$E_g$(Li0.8Zn0.2Ge1.8Ga0.2N3) = 3.54 eV. Na2H3C3N3O4 is an insulator whose band gap is around 5.06 eV. The valence and conduction bands of BC2N are separated by around 2.0 eV. For diniobium nitride (Nb2N), the band gap is zero.